Table 2. Energy gap of some solids
Material	E_g (eV)
caesium bismuthide	0.5
Cs2InP2S7	3.24